Another example is Sn3PO5F, with a forbidden gap of approximately 3.62 eV.

For PtSn4, the forbidden gap is zero.

USnAu is a metal, with no forbidden gap.

Take the forbidden gap of Na3Sn2ClF6 to be 3.88 eV.

Li2SnS3 exhibits a forbidden gap of about 2.38 eV.

Another example is SnSe0.87S0.1I0.03, with a forbidden gap of 0.93 eV.